Laboratory data

formula	value (lab-measured) [muB per Fe]
Fe3GeTe2 (P63/mmc, 2 K): Spin moment per Fe atom (site average, the value itself and not a change) in Fe3-δGeTe2 with δ = 0.41 Fe vacancies per formula unit, at 2 K and 6 T	0.84
TiO2 (P42/mnm, powder): Room-temperature ferromagnetic moment per Fe atom in rutile powder with 1% of Ti replaced by Fe	0.68
Fe3GeTe2 (P63/mmc, 2 K): Orbital moment per Fe atom (site average, parallel to the spin, the value itself and not a change) in Fe3-δGeTe2 with δ = 0.41 Fe vacancies per formula unit, at 2 K and 6 T	0.08